Cs2NaBiCl6 has a 3.42 eV band gap. CsNiCl3 ($E_g$ = 3.51 eV) is a wide-gap material. Ba4Ge3S9Cl2 is a semiconductor whose band gap is 2.91 eV. Cs2NaFeCl6 exhibits a band gap of around 2.07 eV. For BiSCl, $E_g$ = 1.89 eV. The band gap in CuAlBr3Cl amounts to 4.39 eV. Cs2SnCl2.57Br3.43 is known to have a band gap of around 3.51 eV. Rb2SnBr3Cl3 is known to have a band gap of 3.14 eV. Consider Cs4CuSb2Cl12, which has a band gap of about 1.0 eV. Take the band gap of CsSnCl1.5Br1.5 to be 2.26 eV.